| Compound | E_g (eV) |
|---|---|
| LaN5Si3 | 4.5 |
| BaSi2O2N2 | 6.6 |